For BaSr2Sc2Cu2S2O5, E_g = 3.21 eV. The accepted value for the forbidden gap of Ba2ZrTiO6 is approximately 3.3 eV. BaCu3InS4 exhibits a forbidden gap of about 2.02 eV. Ba3In2O5Cu2S1.5Se0.5 is a semiconductor with a forbidden gap of about 1.65 eV.